[experimental] Pu3Zn22 (I41/amd): unit cell = a = 8.85 Å, c = 21.18 Å, 16.59 Å³ per atom
[experimental] HfGeS (P4/nmm): unit cell = a = 3.61 Å, c = 7.94 Å
[experimental] Ba3Na2Cr4F20 (P21/c): unit cell = 14.05 Å³ per atom
[experimental] Zr3P3Pd4 (Pnma, 295 K): unit cell = a = 16.387 Å, b = 3.826 Å, c = 9.979 Å, 15.64 Å³ per atom
[experimental] Ag2TeO3 (P21/c): unit cell = a = 4.917 Å, b = 10.547 Å, c = 7.004 Å
[experimental] La1.2Y0.8Zr2O7 (Fd-3m): unit cell = a = 10.671 Å
[experimental] AmH2 (Fm-3m): unit cell = a = 5.348 Å
[experimental] Pr2Re3Si5 (P4/mnc, powder, tetragonal U2Mn3Si5-type, 300 K): unit cell = a = 10.994 Å, c = 5.687 Å
[experimental] Ba4Nb14O23 (Cmmm): unit cell = a = 12.453 Å, b = 20.79 Å, c = 4.149 Å, 13.10 Å³ per atom
[experimental] Rb(FeAs)2 (I4/mmm): unit cell = c = 14.45 Å
[experimental] NpPt3 (P63/mmc, powder): unit cell = a = 5.822 Å, c = 9.575 Å
[experimental] C5H12GaI3P (P-1, 120 K): unit cell = 14.84 Å³ per atom
[experimental] C25H18N4S2 (P-1, 200 K): unit cell = a = 6.798 Å, b = 9.439 Å, c = 16.964 Å
[experimental] H10PtC3N2Cl2 (Pbcm, 296 K): unit cell = a = 8.36 Å, b = 7.292 Å, c = 12.95 Å, 10.96 Å³ per atom
[experimental] Mg2PO4OH (Pnma, powder, epsilon polymorph, orthorhombic, 298 K): unit cell = a = 8.242 Å, b = 6.134 Å, c = 7.412 Å
[experimental] RbNdMo2O8 (Pbcn): unit cell = a = 5.177 Å, b = 18.729 Å, c = 8.247 Å, 16.66 Å³ per atom